Experiments find that AgH4CSN2Cl (Pbca, 100 K) has a unit cell of a = 7.02 Å, b = 16.8 Å, c = 8.46 Å, 12.5 Å³ per atom.
Experiments find that TiO2 (I41/amd, nanostructure) has a unit cell of a = 3.79 Å, c = 9.54 Å.